Table 3. Bandgap of some solids
Material	Eg (eV)
Ba₃Y₄O₉	5.59
YVO₃	1.7